The accepted value for the band gap of MnAs3H4S6N is 2.08 eV. With a band gap of approximately 0.8 eV, RuPAs is a semiconductor. $E_g$(Mn3As2H26S8N10) = 2.46 eV. CrAsRh has no band gap: it is a metal. La4As3 is a metal, with no band gap. LaRu2As2 has no band gap: it is a metal.